Experimental results

formula & method & value [Cr atoms per Fe site] \\
\hline
FeSi (P213): Approximate critical fraction y of Fe replaced by Cr, in Fe(1-y)Cr(y)Si, above which the low-temperature insulating state of FeSi is suppressed and the alloy is metallic & experiment & 0.02 \\